The energy gap is 1.4 eV in TbMn2O5, against 1.0 eV in PrMnO3.

What is the energy gap of manganese(III) oxide? It is 0.45 eV.

Calcium manganite possesses an energy gap of 1.55 eV.

The valence and conduction bands of lutetium manganite are separated by 1.1 eV.

For Ni2MnGa, the energy gap is zero.